Samarium copper oxide (Sm₂CuO₄) is characterized by an energy gap of approximately 1.2 eV. Cu₂OSeO₃ is characterized by an energy gap of around 2.5 eV. Cu2GeS0.6Se2.4 is known to have an energy gap of around 1.07 eV. How wide is the energy gap in Cu0.65Ga0.615Ge0.375S2? It's approximately 2.36 eV. K₂Cu₂ThS₄ has a 2.17 eV energy gap. CuBS₂ exhibits an energy gap of approximately 3.61 eV. $E_g$(GaCuO₂ (Pna21)) = 1.47 eV. Cu₃LuS₃ has an energy gap of about 1.5 eV. Cu₂HgSnSe₄ is known to have an energy gap of 0.17 eV. Cu0.88Ag0.1InTe2 is a semiconductor. Its energy gap is 0.96 eV.